Eg(K0.8Ti1.73Li0.27O4) = 3.79 eV.

YZnAsO's band gap is approximately 1.9 eV.